Cs3Sb1.86Bi0.14Cl9 is a semiconductor whose forbidden gap is 2.88 eV.

NbS2Cl2 is characterized by a forbidden gap of around 1.89 eV.

The accepted value for the forbidden gap of Bi4ClI3O4 is 1.81 eV.

With a forbidden gap of about 3.05 eV, CeClO is a wide-gap material.

The valence and conduction bands of Cu(OH)Cl are separated by approximately 2.4 eV.

CsSnCl2.7Br0.3 has a forbidden gap of 2.71 eV.